Laboratory data

| compound | magnetic order, experimental |
|---|---|
| LiFeAs (P4/nmm, down to 1.5 K, by muon-spin rotation, on a polycrystal) | none |
| MnCoSi (Pnma, in an incommensurate cycloid along the 6.85 Å axis, at 160 K, by neutron diffraction, on a powder) | antiferromagnetic |
| CuGeO3 (Pmma, with a spin-Peierls singlet ground state, by magnetic susceptibility, on a single crystal) | none |
| PrBi (Fm-3m, at 4.2 K, by magnetic susceptibility) | none |